NaYbO₂
Gap: 4.5 eV

K₂Ti₄O₉
Gap: 3.54 eV

ZnSnO₃
Gap: 3.5 eV

Gd₂TiZnO₆
Gap: 3.8 eV

ZrTiO₄
Gap: 3.65 eV

Ga1.8In0.2O3
Gap: 4.36 eV